Experimental results

- PdMnSb (F-43m, for Mn): ordered moment (experimental) 3.95 μB
- As2NiU (P4/nmm, for U): ordered moment (experimental) 1.85 μB
- ErNi2B2C (I4/mmm, powder, for Er, 1.5 K): ordered moment (experimental) 7.19 μB
- DyMgPb (I4/mmm, powder, for Dy, 2 K): ordered moment (experimental) 8.12 μB
- Fe0.9Co0.1Pt (P4/mmm, 22 nm, L1_0 ordered, for Co, 300 K): ordered moment (experimental) 1.33 μB
- CaFeAsF (P4/nmm, in the slightly orthorhombic low-temperature phase, by neutron diffraction, on a powder, for Fe): ordered moment (experimental) 0.49 μB
- HoBi (Fm-3m, tetragonally distorted rock-salt, antiferromagnetic, for Ho): ordered moment (experimental) 10.3 μB
- LaNi3Mn2 (P6/mmm, for Mn, 30 K): ordered moment (experimental) 2.45 μB
- Mn3Si (Fm-3m, the larger of two Mn sites' moments, at a low temperature, by neutron diffraction, on a single crystal, for Mn): ordered moment (experimental) 1.72 μB
- SrCo1.92Ni0.08As2 (I4/mmm, for Co, 2 K): ordered moment (experimental) 0.064 μB
- Fe4N (Pm-3m, film, cubic antiperovskite, for Fe): ordered moment (experimental) 2.4 μB
- CeCu2Ge2 (I4/mmm, in an incommensurate, amplitude-modulated structure, at 1.6 K, by neutron diffraction, for Ce): ordered moment (experimental) 1.05 μB
- Eu2GeSe4 (P21, for Eu, 2.2 K): ordered moment (experimental) 6.92 μB
- SmFeAsO0.98F0.02 (Cmme, doped, for Fe): ordered moment (experimental) 0.53 μB
- La3Pr(CoP)8 (I4/mmm, for Co, 96 K): ordered moment (experimental) 0.38 μB
- Mn2AlB2 (Cmmm, powder, for Mn, 1.6 K): ordered moment (experimental) 0.71 μB